Ge2SeS possesses a band gap of 1.28 eV. The accepted value for the band gap of NbS3 (P21/m) is around 0.38 eV. For TlS2, the band gap is 1.4 eV. Cu3LuS3 is a semiconductor whose band gap is about 1.5 eV. For Cu1.10Ga1.09Ge0.91S4, the band gap is 2.49 eV. Tl3AsS4 is a semiconductor with a band gap of 1.8 eV.